The band gap is 0 eV for CuRh₂Se₄, 1.7 eV for AgRhO₂, 0 eV for LaRh₂, 0 eV for La₅Rh₄, 0 eV for Rh, 0 eV for Hf₂Rh, 0 eV for CeRhSn₂, 0 eV for B₄Rh₄Sm, 0 eV for RhV₃ and 0 eV for PRhTa.